Monostrontium ruthenate has no gap: it is a metal.

Sr2MoO4 has no gap: it is a metal.